## ZrN (Fm-3m): Solubility limit of boron in rock-salt ZrN, given as the largest amount of ZrB2 that dissolves in the nitride in hot-pressed ZrN-ZrB2 alloys (a phase boundary, not an energy; temperature and boron site not stated)
Lab-measured results
value: 5 mol% ZrB2